Bandgap
- InSe: 1.25 eV
- InAs0.4Sb0.6: 0.1 eV
- In3As1.989P1.011: 0.7 eV
- CdGaInS₄: 2.58 eV
- InMg₃: 0 eV
- LuIn₃: 0 eV